Values from experiment

composition	Young's modulus (lab-measured) [GPa]
Mo0.523Ti0.467C0.010 (Im-3m, 295 K)	160